Band gap
- Cr2S3: 0.9 eV
- ErCrO3: 3.28 eV
- Cr3B4: 0 eV
- Cr3C2: 0 eV